Measured properties

composition, source, Debye temperature [K]
Pa (I4/mmm), lab-measured, 185
"PuB2C (R-3m, ThB2C-type rhombohedral, calorimetric)", lab-measured, 390
"Al2SiO5 (Pnnm, calorimetric)", lab-measured, 855
"ZnCu (Pm-3m, elastic)", lab-measured, 288
"Ta0.1Mo0.9B2 (P6/mmm, calorimetric)", lab-measured, 850
"Ti2SC (P63/mmc, ceramic, hexagonal 211 MAX phase, elastic, 300 K)", lab-measured, 745
"TlCl (Pm-3m, elastic)", lab-measured, 141
Sr (Fm-3m), lab-measured, 147